Some typical values of the energy gap are 0 eV for YbCu2Si2, 1.2 eV for CsHfCuSe3, 1.7 eV for KHfCuS3, 1.21 eV for CuIn3Se5, 3.2 eV for Cu2MgSiS4 and 1.22 eV for CuIn2Se3.5.